Band gap
- calcium nitride: 1.55 eV
- Ca5Al2Sb6: 0.5 eV
- potassium calcium niobate (KCa2Nb3O10): 3.5 eV
- calcium lanthanum sulfide: 2.7 eV
- Ca2BN2Cl: 3.99 eV
- Ca3GeO: 0.8 eV
- Ca6SiGeO2: 0.84 eV
- Zn0.97Cd0.03Se: 2.66 eV
- Cd0.877Zn0.123Te: 1.58 eV
- Cd3As1.32P0.68: 0.23 eV